Sr(SbO3)2 is known to have a forbidden gap of 5.0 eV. The valence and conduction bands of Sr2Ti0.6Mn0.4O4 are separated by 1.8 eV. SrFBiS2 is a semiconductor. Its forbidden gap is 1.07 eV. Take the forbidden gap of SrGa2S4 to be around 4.4 eV.